U2PtC2 is a metal, with no band gap.

Pt is a metal ($E_g$ = 0 eV).

What is the band gap of UPt3? It has none, as it is a metal.

PtS is a semiconductor whose band gap is 0.64 eV.

What is the band gap of LaPt3Si? It has none, as it is a metal.

PtTe has no band gap: it is a metal.

The band gap of PtS2 is about 0.95 eV.

What is the band gap of PrPt3Si? It has none, as it is a metal.

What is the band gap of NiPtSi? It has none, as it is a metal.

What is the band gap of SrPt2As2? It has none, as it is a metal.